Band gap
- RbZn4As3: 0.58 eV
- Zn0.92Cd0.08Se: 2.61 eV
- Cd0.9482Zn0.0518Te: 1.54 eV
- Zn2NBr: 3.28 eV
- ZnSnP2 (chalcopyrite): 1.66 eV
- Ce2Zn17: 0 eV
- Ba2ZnCu2(SeO)2: 2.22 eV
- Na2Zn2S3: 3.6 eV
- SnZr0.58Ti0.42Se3: 0.78 eV
- Ti0.95Zr0.05O2: 2.81 eV